La₅Si₃ is metallic, so its gap is 0 eV. CeRuSi is metallic, so its gap is 0 eV. Take the gap of triboron silicide to be about 2.0 eV. For lutetium monosilicide (LuSi), the gap is zero.